{"formula": "CdS (F-43m)", "source": "measured", "unit cell": "a = 5.83 Å, 24.8 Å³ per atom"}
{"formula": "EuAl4Si2Rh (P4/mmm, 295 K)", "source": "measured", "unit cell": "a = 4.18 Å, c = 8.29 Å, 18.1 Å³ per atom"}